Q: What unit cell has been measured for Fe1.961Cu0.039O3 (R-3c, film)?
A: a = 5.025 Å, c = 13.733 Å.

Q: What unit cell has been measured for Ca3.33Ce0.67Bi3 (I-43d, cubic anti-Th3P4, 200 K)?
A: a = 9.641 Å.

Q: What unit cell has been measured for GaHCl2 (C2/c, 143 K)?
A: 22.85 Å³ per atom.

Task: give the experimental result for NiAg2O2 (R-3m).
Answer: unit cell a = 2.919 Å, c = 24.031 Å, 11.82 Å³ per atom